| Crystal | E_g (eV) |
|---|---|
| TaIrSn | 2.4 |
| BaHgSnS4 | 2.77 |
| Cs2CdSn3Se8 | 2.16 |
| Cu2CdSnS4 | 1.38 |
| Cs2Sn2S6 | 2.44 |
| CsInSn2Se6 | 1.78 |
| Ga4SnSe7 | 2.55 |
| Cu2BaSnSe4 | 1.72 |
| Sn3N4 | 1.55 |
| ZnSnP2 (chalcopyrite) | 1.66 |